Table 6. Band gap of some solids
Material	$E_g$ (eV)
Cs2HgSn3S8	2.72
In0.8Ga1.2HgSe4	1.89